Laboratory data

[experimental] Ti0.995Cu0.005O2 (I41/amd, diffuse reflectance): band gap = 3.2 eV